| Compound | E_g (eV) |
|---|---|
| CdSnAs2 | 0.26 |
| SiAs | 1.45 |
| GaAs | 1.42 |
| AsI3 | 2.08 |
| ThAsSe | 0 |
| In3GaAs4 | 0.57 |
| NaSnAsS4 | 2.17 |
| InAs0.4Sb0.6 | 0.1 |
| AsI3(S8)3 | 2.31 |
| La3AsS5Br2 | 2.83 |